It takes about 2.34 eV to lift an electron across the band gap of TlSbP2S6. Consider Mn(SbO2)2, which has a band gap of approximately 2.65 eV. The band gap in GeSbBiTe4 amounts to about 0.2 eV. Take the band gap of Bi3SbO7 to be about 2.71 eV. Potassium vanadium antimonide has a band gap of 0 eV. It is a metal. GaAs0.2Sb0.8 possesses a band gap of about 0.68 eV. La4InSbS9 is a semiconductor whose band gap is 2.07 eV. The band gap of dicopper antimonide is 0 eV, as it is metallic. For Pb9Sb8S21, the band gap is around 1.5 eV. What is the band gap of indium(III) antimonide (InSb)? It is 0.17 eV.